Reported measurements

HoSiIr (Pnma, by magnetic measurements, on a polycrystal) | measured | Néel temperature 4.8 K
TlCoCl3 (Pbca, from magnetisation measurements) | measured | Néel temperature 29.5 K
CrAuTe4 (P2/m, by magnetisation and resistivity, on a single crystal) | measured | Néel temperature 255 K
DyRh2Si2 (I4/mmm, of the Dy moments, by magnetic susceptibility, on a single crystal, for Dy) | measured | Néel temperature 55 K
Tb2Ni3Si5 (Ibam, roughly, of the Tb moments, for Tb) | measured | Néel temperature 19.5 K
C2ErNi (Amm2, of the Er moments, by magnetic susceptibility, on a polycrystal, for Er) | measured | Néel temperature 8.5 K
RuP3SiO11 (R-3c, by specific heat, on a pressed powder) | measured | Néel temperature 1.3 K
PuPt3 (Pm-3m, by magnetic susceptibility and resistivity) | measured | Néel temperature 40 K
CoC2(SN)2 (C2/m, from the magnetic susceptibility, on a powder) | measured | Néel temperature 20 K
EuMn2P2 (P-3m1, of the Eu moments, from the magnetic susceptibility, on a single crystal, for Eu) | measured | Néel temperature 17.5 K
Er2CoGa8 (P4/mmm, of the Er moments, by neutron diffraction, on a powder, for Er) | measured | Néel temperature 3 K
LiFe2F6 (P42nm, by neutron diffraction, on a powder) | measured | Néel temperature 105 K
AgErSi (P-62m, by neutron diffraction, on a polycrystal) | measured | Néel temperature 2.6 K
CsVCl3 (P63/mmc, by neutron scattering) | measured | Néel temperature 13.8 K
Nb3NiS6 (P6322, by resistivity and magnetic susceptibility, on a single crystal) | measured | Néel temperature 95 K
ErPd2Sn (Fm-3m, by neutron scattering) | measured | Néel temperature 1 K